CsPbBr2.4Cl0.6 has a wider band gap (2.41 eV) than Cs₂MgSn₃Se₈ (1.92 eV). CsGdZnS₃ ($E_g$ = 3.7 eV) is a wide-gap material. With a band gap of approximately 3.5 eV, CsTi0.5W1.5O6 is a wide-gap material.